Values from experiment

- SiC (P63mc, 4-layer polytype, film): relative lattice mismatch (contraction positive) of a 4H-SiC epilayer with 1.7e19 N atoms per cm3 against its p-type 4H-SiC substrate: value (experimental) 6.3 x 10^-5